Values from experiment

By experiment, one obtains for C2H3ON (Cc, 298 K) a unit cell of 10.0 Å³ per atom.

Measurements on CaIrSi3 (I4mm, powder, 298 K) yield a unit cell of a = 4.2 Å.

Measurements on Sr5As3H (P63/mcm) yield a unit cell of a = 8.92 Å, c = 7.3 Å.

Measurements on UCoGa (P-62m, 295 K) yield a unit cell of a = 6.69 Å.

Measurements on Ca2B5H7O13 (P21/c) yield a unit cell of 8.7 Å³ per atom.

Measurements on LaCrO3 (Pm-3m) yield a unit cell of a = 3.9 Å, 11.9 Å³ per atom.

Measurements on CaAgF4 (I4/mcm, powder) yield a unit cell of a = 5.49 Å.

Measurements on Ba3NaEu3Si6O20 (Ama2, 293 K) yield a unit cell of a = 14.78 Å, b = 23.93 Å, c = 5.55 Å, 14.9 Å³ per atom.

By experiment, one obtains for Hg2SO4 (P2/c, 295 K) a unit cell of 16.6 Å³ per atom.

Measurements on Be2BH3O5 (P3c1) yield a unit cell of a = 4.43 Å, c = 10.66 Å.

Measurements on CdH8C6S2N6 (Pbcn, 293 K) yield a unit cell of a = 13.31 Å, b = 10.22 Å, c = 8.05 Å, 11.9 Å³ per atom.

Measurements on Eu2MnSi2O7 (P-421m, 293 K) yield a unit cell of a = 8.14 Å, c = 5.16 Å, 14.3 Å³ per atom.

By experiment, one obtains for NaCrSi2O6 (C2/c) a unit cell of 10.5 Å³ per atom.

By experiment, one obtains for K3V5Te4H8O24 (Pmmn, 293 K) a unit cell of a = 7.55 Å, b = 16.89 Å, c = 8.9 Å, 12.9 Å³ per atom.

Measurements on Sr2YbRuO6 (P21/c, powder) yield a unit cell of a = 5.74 Å, b = 5.74 Å.

Measurements on SrMnO3 (Pm-3m, powder) yield a unit cell of a = 3.81 Å.

By experiment, one obtains for La3NiGaSe7 (P63, powder) a unit cell of a = 10.48 Å, c = 6.4 Å.

By experiment, one obtains for OsS2 (Pa-3, 293 K) a unit cell of a = 5.62 Å.

Measurements on LaRu4As12 (Im-3) yield a unit cell of a = 8.51 Å.

Measurements on NaRuF6 (R-3, powder) yield a unit cell of a = 5.31 Å, c = 14.77 Å.

By experiment, one obtains for MnO (Fm-3m) a unit cell of a = 4.45 Å, 11.0 Å³ per atom.

Measurements on VCl2 (P-3m1) yield a unit cell of a = 3.6 Å.

By experiment, one obtains for C20H22N2O (P1, 296 K) a unit cell of 9.7 Å³ per atom.

By experiment, one obtains for CaPdPb (Pnma, powder) a unit cell of a = 7.31 Å, b = 4.66 Å, c = 8.23 Å.